Cu2S (chalcocite) has a 1.2 eV band gap. What is the band gap of LiInS2? It is 3.57 eV. Cu0.675Ga0.62Ge0.365S2 exhibits a band gap of 2.24 eV. What is the band gap of RuS1.92? It is 1.29 eV. Cu3DyS3's band gap is about 1.6 eV. HgGaInS4 has a wider band gap (2.41 eV) than TlS2 (1.4 eV). The band gap is 1.59 eV in Cu2MnSnS4, against 1.39 eV in ReSeS. The band gap of KCuCe2S6 is approximately 1.8 eV.